| Material | Forbidden gap (eV) |
|---|---|
| thallium vanadium sulfide | 1.8 |
| Ag2BaSnS4 | 1.88 |
| CuHgSCl | 1.52 |
| SnS1.74Se0.26 | 1.92 |
| K2Sn2S8 | 2.16 |
| UPS | 0 |